Another example is V2Zn3O8, with a band gap of 2.96 eV.

With a band gap of about 3.75 eV, Sr3V2O8 is a wide-gap material.

Cu3V2O8 and BaTa2V2O11 have band gaps of 2.0 and 2.36 eV, respectively.

The accepted value for the band gap of LaVO3 is around 1.1 eV.

What is the band gap of V? It has none, as it is a metal.